It takes around 1.2 eV to lift an electron across the band gap of ZnGaTe2.

The band gap of CsGdZnS3 is 3.7 eV.

ZnFe4CoO8 is a semiconductor. Its band gap is 1.31 eV.

With a band gap of 3.4 eV, K2ZnSe2 is a wide-gap material.